Experimental results

Measurements on Co (P63/mmc, polycrystal, 273 K) yield a resistivity of 5.6 μΩ cm.
By experiment, one obtains for Ni (Fm-3m, 295 K) a resistivity of 7.04 μΩ cm.
By experiment, one obtains for CoFeNi (Fm-3m, 300 K) a resistivity of 16 μΩ cm.
By experiment, one obtains for FeAs (Pnma, along b, 300 K) a resistivity of 300 μΩ cm.
By experiment, one obtains for ZrSiS (P4/nmm, tetragonal layered, in the basal plane, 300 K) a resistivity of 19.4 μΩ cm.
Measurements on La2Ni2In (P4/mbm, tetragonal Mo2FeB2 type, along c, 300 K) yield a resistivity of 63 μΩ cm.
By experiment, one obtains for ThGa4Co (Cmcm, along b, 300 K) a resistivity of 40.6 μΩ cm.
Measurements on CeCrB4 (Pbam, polycrystal, 300 K) yield a resistivity of 108 μΩ cm.
By experiment, one obtains for TiTe2 (P-3m1, 295 K) a resistivity of 439 μΩ cm.
By experiment, one obtains for Ni3B (Pnma, 295 K) a resistivity of 21 μΩ cm.
Measurements on TiHfInC (P63/mmc, 295 K) yield a resistivity of 28 μΩ cm.
Measurements on AlNi (Pm-3m, 295 K) yield a resistivity of 9.8 μΩ cm.